Laboratory data

compound, source, value [degrees]
"Sr2RuO4 (I4/mmm, (001) face): In-plane rotation angle, about the c axis, of the RuO6 octahedra in the top layer of the bare (001) surface of a cleaved bulk crystal (sqrt2 x sqrt2 reconstruction); the octahedra in the bulk are unrotated (0 degrees)", measured, 7.46
"LaVO3 (Pnma, film, 295 K): Angle between the two short axes (Pbnm a and b) under about -0.5% (compressive) biaxial strain in a pseudocubic (001) plane that is Pbnm (110), with the long axis in the film plane; 90° in the unstrained bulk", measured, 89.39
"C2H8N2 (P21/c, 296 K): Monoclinic angle beta of 1,2-diaminoethane phase III (a pressure-frozen P21/c polymorph, Z=2, distinct from the ambient-pressure form) under 0.2 GPa at 296 K", measured, 111.6
"LaNbO4 (C2/c): Monoclinic angle of the body-centred I2/a cell, taken as the acute angle, at 3.26 GPa hydrostatic pressure; it is 85.917 degrees at room pressure, so pressure moves it further from 90 degrees", measured, 85.2